| Compound | Eg (eV) |
|---|---|
| HoMo6Se8 | 0 |
| Ho2O3 | 5.3 |
| HoMo6S8 | 0 |
| HoBi | 0 |